Measured properties

According to lab measurements, RbPuP2S7 (P21/c) has a unit cell of 24.9 Å³ per atom.